| Crystal | Band gap (eV) |
|---|---|
| Li₃CaMnN₃ | 1.19 |
| Li₂SrSnS₄ | 3.1 |
| LiBa₂InS₄ | 3.05 |
| lithium zinc arsenide (LiZnAs) | 1.51 |